The band gap is 1.99 eV for CsTaGeS5, 0 eV for NiTa2, 4.61 eV for GaTaO4 and 3.88 eV for RbLaTa2O7.